ScRh2
Gap: 0 eV

CoSc
Gap: 0 eV

Sc5Si3
Gap: 0 eV

ZnSc2Se4
Gap: 1.35 eV

scandium(III) selenide
Gap: 2.13 eV

Sc3FeC4
Gap: 0 eV

Ir2Sc
Gap: 0 eV

Ba2ScSbO6
Gap: 4.2 eV

copper scandium oxide
Gap: 3.5 eV

Fe3Sc2Si5
Gap: 0 eV